Experiment gives PuB2 (P6/mmm) a unit cell of a = 3.18 Å, c = 3.9 Å, 11.38 Å³ per atom.

Experiments find that TmBi2BrO4 (P4/mmm, powder) has a unit cell of a = 3.853 Å, c = 9.137 Å.

Experiment gives RbCoF3 (Pm-3m) a unit cell of a = 4.141 Å.

Experiments find that ZrSi0.66As0.34Te (P4/nmm) has a unit cell of a = 3.711 Å, c = 9.723 Å.

Experiments find that H5C2N2O (P212121, 150 K) has a unit cell of a = 5.492 Å, b = 7.402 Å, c = 17.508 Å, 8.90 Å³ per atom.

Experiment gives NdFe4As12 (Im-3) a unit cell of a = 8.309 Å.

Experiments find that DyH2ClO2 (P21/m, 140 K) has a unit cell of 11.88 Å³ per atom.

Experiment gives InGaZn3O6 (R-3m, powder) a unit cell of a = 3.29 Å, c = 41.589 Å.

Experiments find that Eu2Pd2In (C2/c) has a unit cell of a = 10.357 Å.

Experiments find that Cs3GeTe3 (C2/c) has a unit cell of 43.44 Å³ per atom.

Experiments find that Tb0.75Ca0.25MnO3 (Pnma, 295 K) has a unit cell of a = 5.628 Å, b = 7.493 Å, c = 5.333 Å.

Experiments find that Tb3AlN (Pm-3m, powder) has a unit cell of a = 4.782 Å.

Experiments find that Al9Ir2 (P21/c) has a unit cell of b = 6.432 Å.

Experiment gives SrLa2Se4 (I-43d) a unit cell of a = 9.124 Å.

Experiment gives GeBr4 (Pa-3, 213 K) a unit cell of a = 11.172 Å, 34.86 Å³ per atom.

Experiment gives SnTe0.75Se0.25 (Fm-3m, rock salt (NaCl type), 300 K) a unit cell of a = 6.219 Å.